Table 8. Band-gap energy of some solids
Material	$E_g$ (eV)
Ba2As1.25Bi0.75Se5	1.37
Ga0.917In0.083As0.079Sb0.921	0.62
GaP0.5As0.5	2.03
cadmium germanium arsenide (CdGeAs2)	0.53